Experimental results

- Nb2SnO6 (C2/c, nanostructure, 3 nm): band gap (experimental) 2.4 eV
- NiMoO4 (C2/m, powder, monoclinic alpha-NiMoO4, UV-Vis absorption): band gap (experimental) 2.4 eV
- Pb0.94Ge0.06Se (Fm-3m, infrared diffuse reflectance, 295 K): band gap (experimental) 0.3 eV
- Ge0.96Sn0.04 (Fd-3m, film, photovoltage spectroscopy, 82 K): band gap (experimental) 0.6 eV
- CdSe0.23Te0.77 (F-43m, room-temperature photoluminescence): band gap (experimental) 1.4 eV
- CuCl (F-43m, 2 K): band gap (experimental) 3.4 eV
- Zn0.86Mg0.14O (P63mc, quoted): band gap (experimental) 3.6 eV
- LaCuTeO (P4/nmm, powder, optical measurement): band gap (experimental) 2.4 eV
- PtSe2 (P-3m1, monolayer, 1T monolayer, scanning tunneling spectroscopy): band gap (experimental) 1.8 eV
- H2Ti3O7 (C2/m, nanostructure, layered trititanate, UV-vis diffuse reflectance): band gap (experimental) 3.6 eV
- BAs (F-43m, zincblende, UV-Vis transmission): band gap (experimental) 1.8 eV
- Ga2NiS4 (P-3m1, indirect absorption edge against temperature, 0 K): band gap (experimental) 1.6 eV